What is the band gap of NaHfCuSe3? It is 1.3 eV.

For Sm2CuO4, $E_g$ = 1.2 eV.